| Crystal | $E_g$ (eV) |
|---|---|
| Cs2SnCl4.25Br1.75 | 3.77 |
| Hg3Se2Cl2 | 3.2 |
| ZnHg3S2Cl4 | 2.65 |
| Na3Sn2ClF6 | 3.88 |
| Cs3Sb1.7Bi0.3Cl9 | 2.85 |
| PbVO3Cl | 2.25 |
| cesium antimony chloride (Cs3Sb2Cl9) | 3.0 |
| tungsten dioxydichloride (WO2Cl2) | 2.8 |
| TlHgCl3 | 2.74 |
| tin dichloride | 3.9 |